Reported measurements

## Sr3Ru2O7 (Ccce, surface, (001) face, double-layered Ruddlesden-Popper, 86 K): tilt angle of surface RuO6 octahedra (rigid octahedra assumed)
Lab-measured results
value: 2.6 deg